Experimental results

composition & method & value [Å^3 per atom] \\
\hline
NiSi (Pnma, powder): volume of the Pmmn phase recovered to ambient pressure and temperature & experiment & 11.626 \\